What is the bandgap of Cd0.99Be0.01Te? It is 1.53 eV.

The bandgap of CuTe2Cl is about 1.2 eV.

The conduction band of Sb2Te3 lies about 0.3 eV above its valence band.

The bandgap in BiCuTeO amounts to around 0.4 eV.